The accepted value for the energy gap of SrAlSiH is approximately 0.63 eV. CuAlBr3Cl's energy gap is 4.39 eV. The valence and conduction bands of CaGdAlO4 are separated by approximately 4.5 eV. For Al2Sc, the energy gap is zero. V2AlC is metallic, so its energy gap is 0 eV. CuAl0.5Ga0.5O2 is a semiconductor. Its energy gap is about 2.84 eV.